Silicon phosphide (SiP) is a semiconductor. Its bandgap is about 1.71 eV. Consider Co(SiP)₃, which has a bandgap of around 1.46 eV. Gallium monophosphide (GaP) has a 2.26 eV bandgap. Tungsten monophosphide is metallic, so its bandgap is 0 eV.